Reported measurements

Experiments find that Co2Ti0.8Nb0.2Al (Fm-3m) has a unit cell of a = 5.872 Å.

Experiments find that La2NiRuO6 (P21/c) has a unit cell of 12.28 Å³ per atom.

Experiment gives SrNbO3 (Pnma, powder, orthorhombic perovskite, a, setting) a unit cell of a = 5.689 Å.

Experiments find that Y0.992La0.008As0.994P0.006O4 (I41/amd, 295 K) has a unit cell of a = 7.07 Å.

Experiments find that K2BiI5O15 (Aem2, 298 K) has a unit cell of a = 8.211 Å, b = 23.207 Å, c = 8.198 Å, 16.98 Å³ per atom.

Experiments find that Pr2Mn3Sb4S12 (C2/m, 293 K) has a unit cell of 22.34 Å³ per atom.

Experiments find that SrIn2P2 (P63/mmc, hexagonal layered) has a unit cell of a = 4.095 Å, c = 17.812 Å.

Experiment gives VOPO4 (Cc, powder, epsilon, monoclinic) a unit cell of a = 7.266 Å, b = 6.893 Å, c = 7.265 Å.

Experiments find that PrCuSe2 (P21/c, powder) has a unit cell of c = 7.15 Å.

Experiment gives Bi2SeO2 (I4/mmm) a unit cell of a = 3.891 Å, c = 12.213 Å, 18.49 Å³ per atom.

Experiments find that CH4O3N4 (P-1, 153 K) has a unit cell of 8.94 Å³ per atom.

Experiments find that CsPbBr3 (Pnma, powder, orthorhombic perovskite, Pbnm setting) has a unit cell of c = 11.74 Å.

Experiments find that Zn0.971Al0.029O (P63mc, doped, hexagonal wurtzite) has a unit cell of a = 3.251 Å, c = 5.205 Å.

Experiment gives BaCoS2 (P4/nmm) a unit cell of a = 4.568 Å, c = 8.942 Å, 23.32 Å³ per atom.

Experiment gives LiMgN (F-43m) a unit cell of a = 4.955 Å.

Experiment gives CdBiSe2Br (Pnma, 293.15 K) a unit cell of c = 13.143 Å.

Experiment gives RbInW2O8 (P-3m1) a unit cell of a = 5.84 Å, c = 7.598 Å, 18.70 Å³ per atom.

Experiment gives Ta2VO6 (P42/mnm) a unit cell of a = 4.667 Å, c = 9.129 Å, 11.05 Å³ per atom.

Experiments find that C4H8NO4S (P-1, 295 K) has a unit cell of 9.32 Å³ per atom.

Experiments find that ZrTi (P63/mmc) has a unit cell of a = 3.11 Å, c = 4.901 Å.

Experiment gives C24H15BF4O8S8 (P-1, 270 K) a unit cell of a = 7.241 Å, b = 9.768 Å, c = 10.894 Å.

Experiments find that C10H10Br4I2N2O2U (P-1, 293 K) has a unit cell of 16.79 Å³ per atom.

Experiments find that K2HgC4N4 (Fd-3m) has a unit cell of a = 12.76 Å, 23.61 Å³ per atom.

Experiment gives C8H7BrO2 (P21, 298 K) a unit cell of 11.03 Å³ per atom.

Experiment gives Cd3Cu2P10 (F-43m) a unit cell of a = 10.479 Å.

Experiments find that HgPSe3 (C2/c) has a unit cell of 25.06 Å³ per atom.

Experiments find that Na3Al0.2375Ga0.7125Cr0.05F6 (P21/c) has a unit cell of a = 5.453 Å, b = 5.648 Å, c = 9.535 Å.

Experiments find that CoFeBO4 (Pnma, 296 K) has a unit cell of c = 9.365 Å.

Experiment gives Nb3Cl4Br4 (P-3m1, 293 K) a unit cell of a = 6.913 Å, c = 12.727 Å.

Experiments find that Na3.093Eu2.907GaAs4 (P63mc, 200 K) has a unit cell of a = 9.557 Å, c = 7.432 Å.

Experiments find that La2SeF4 (R-3m) has a unit cell of a = 4.18 Å, c = 23.27 Å.

Experiments find that NiN2O6 (Pa-3) has a unit cell of a = 7.31 Å, 10.85 Å³ per atom.